Table 5. Gap of some solids
Material	E_g (eV)
Os	0
OsNb	0
AsHfOs	0
OsSi	0.34
PrOs4Sb12	0
Mo3Os	0
NdOs4Sb12	0
Os4Al13	0
OsTa	0
Os2Y	0